For Ba4In8Sb16, the bandgap is about 0.1 eV. Take the bandgap of CuSbSe2 to be approximately 1.1 eV. The bandgap of Sr3SbN is 1.15 eV. Another example is SbTeI, with a bandgap of approximately 1.28 eV. The bandgap in Ca(ZnSb)2 amounts to 0.26 eV. Ge38Sb8I8 exhibits a bandgap of about 1.16 eV. With a bandgap of 0.18 eV, Bi0.6Sb1.4Te3 is a narrow-gap material. It takes 2.85 eV to lift an electron across the bandgap of Cs3Sb1.7Bi0.3Cl9. SrRu4Sb12 is metallic, so its bandgap is 0 eV. Pb9Sb8S21 has a 1.5 eV bandgap.